The forbidden gap in K2Cd3Te4 amounts to 2.26 eV.

Zn0.11Cd0.89Se is characterized by a forbidden gap of 1.82 eV.

It takes 1.51 eV to lift an electron across the forbidden gap of CdIn2Se4 (α).

Cadmium diphosphide (CdP2) has a forbidden gap of approximately 2.02 eV.

K6CdTe4 possesses a forbidden gap of around 2.51 eV.

Cd0.9716Zn0.0284Te and cadmium(II) chloride have forbidden gaps of 1.53 and 6.4 eV, respectively.

It takes about 4.75 eV to lift an electron across the forbidden gap of Rb2Cd(SeO3)2.

Take the forbidden gap of cadmium chromium sulfide to be 1.6 eV.

The forbidden gap of Cu2CdGeS0.8Se3.2 is approximately 1.45 eV.